According to lab measurements, SrZn2P2 (P-3m1, film, ellipsometry) has a band gap of 1.5 eV.
According to lab measurements, GaAs0.91Sb0.09 (F-43m, film, Photoluminescence, 10 K) has a band gap of 1.35 eV.
In the laboratory, ThSO (P4/nmm, single-crystal optical absorption) shows a band gap of 2.22 eV.
According to lab measurements, BaSi(AgS2)2 (I-42m, powder, diffuse reflectance) has a band gap of 2.2 eV.
According to lab measurements, Bi1.5Sb0.5Te1.7Se1.3 (R-3m, infrared reflectance and ellipsometry, 10 K) has a band gap of 0.35 eV.
In the laboratory, Zn0.95Mn0.05O (P63mc, doped, wurtzite, UV-vis diffuse reflectance) shows a band gap of 3.42 eV.
According to lab measurements, NaRhO2 (R-3m, UV-vis diffuse reflectance, 298 K) has a band gap of 1.8 eV.
According to lab measurements, K2La2Ti3O10 (I4/mmm, powder, diffuse reflectance) has a band gap of 3.63 eV.
According to lab measurements, Ga0.5In0.5P (F-43m, disordered zincblende alloy, photoluminescence, 300 K) has a band gap of 1.91 eV.
In the laboratory, LiBa2GaS4 (P21/m, diffuse reflectance) shows a band gap of 3.54 eV.
According to lab measurements, SbSeI (Pnma, powder, diffuse reflectance) has a band gap of 1.7 eV.
In the laboratory, NiO (Fm-3m, film, rock salt, optical absorption) shows a band gap of 3.66 eV.